Reported measurements

[experimental] BaSnO3 (Pm-3m): Zero-pressure bulk modulus B0 = -V dP/dV of cubic BaSnO3, from the fall of its cell volume under pressure up to 15 GPa (Murnaghan fit with B0' = 4.68; uncertainty 4.09 GPa): value = 178.39 GPa
[experimental] IrO2 (P42/mnm, powder): Pressure at which rutile IrO2 (P42/mnm) distorts to an orthorhombic, probably CaCl2-type (Pnnm), structure on compression in helium at room temperature; it is still tetragonal at 14 GPa: value = 15 GPa
[experimental] BaFe2As2 (Fmmm, powder, orthorhombic to collapsed tetragonal, 33 K): onset of orthorhombic (Fmmm) to collapsed tetragonal (I4/mmm) on compression: value = 29 GPa
[experimental] Te (P3121, 295 K): Approximate hydrostatic pressure at which trigonal Te transforms to the metallic Te II structure at room temperature: value = 4 GPa
[experimental] BaClF (P4/nmm, powder): Pressure at which tetragonal (matlockite) BaFCl starts to transform to a high-pressure phase on compression at room temperature: value = 21 GPa
[experimental] AlF3 (R-3c, powder, 295 K): Zero-pressure bulk modulus (±8 GPa) of α-AlF3 from its volume under compression below about 12 GPa, by an unweighted third-order Birch-Murnaghan fit with K' = 5.8 ± 2.5: value = 39 GPa
[experimental] As (Cmce): Pressure at which metastable Cmce black arsenic begins to transform to R-3m grey arsenic on room-temperature compression (the phases coexist to 4.09 GPa and conversion is complete at 4.92 GPa); an onset, not an equilibrium pressure: value = 1.51 GPa
[experimental] MnSi (P213, cubic, 0 K): pressure at which the magnetic transition temperature tends to zero: value = 1.4 GPa
[experimental] CaRbFe4As4 (P4/mmm, powder, half-collapsed to fully-collapsed tetragonal): half-collapsed to fully-collapsed tetragonal (As-As bonding across Rb layer): value = 22 GPa
[experimental] PbCrO4 (P21/c, monazite to high-pressure monazite-type (isomorphic)): monazite to first high-pressure phase, from band-gap collapse on compression: value = 3.5 GPa
[experimental] Nb3Al (Pm-3n): Approximate pressure at which the measured volume-pressure curve of cubic A15 Nb3Al shows a plateau on compression, with no change of symmetry: value = 18 GPa
[experimental] EuCo2P2 (I4/mmm, ThCr2Si2-type tetragonal to collapsed tetragonal): first-order tetragonal to collapsed-tetragonal transition with Eu2+ to Eu3+ valence change: value = 3.1 GPa
[experimental] ZnO (P63mc, powder, wurtzite (B4) to rock salt (B1), 300 K): B4 to B1, onset on increasing pressure: value = 10 GPa
[experimental] InCuS2 (I-42d): Hydrostatic pressure at which chalcopyrite CuInS2 undergoes an irreversible first-order structural transition on compression: value = 9.6 GPa
[experimental] AgBr (Fm-3m, powder): Pressure at which rocksalt AgBr transforms on compression to the monoclinic KOH-type (P21/m) structure; rocksalt is the stable phase below it. Uncertainty 0.4 GPa: value = 7.9 GPa
[experimental] Ag2Te (P21/c): Approximate pressure above which Ag2Te, a narrow-gap semiconductor in its ambient P21/c phase, is a bulk metal with no band gap, on entering the Cmca (Cmce) phase III (sharp fall of resistance, quadratic magnetoresistance): value = 3 GPa